CsPbBr0.3Cl2.7 ($E_g$ = 2.86 eV) is a semiconductor. CuAlBr4 is a wide-gap material. Its band gap is about 4.39 eV.